Band gap
- LaGdCuO4: 1.8 eV
- Dy(FeGe)2: 0 eV
- Na2ZnGe2Se6: 2.36 eV
- Sr2GeGa2S6O: 3.15 eV
- CeCrGe3: 0 eV
- Ag2ZnGeS4: 2.5 eV